MoAl3 is a metal (Eg = 0 eV). For Bi2Mo0.94W0.06O6, the bandgap is around 2.56 eV.